WP2 is a metal ($E_g$ = 0 eV). Mo0.91W0.09Te2 is known to have a band gap of about 0.98 eV. Mg2YVO6 has a 2.9 eV band gap. Lu0.5Yb0.5VO4 has a 3.66 eV band gap.